The band gap in LiBa2GaS4 amounts to 3.54 eV.

PdGa5 has no band gap: it is a metal.

FeGa2.466Al0.534 has a 0.35 eV band gap.

NGO (NdGaO3) exhibits a band gap of around 3.8 eV.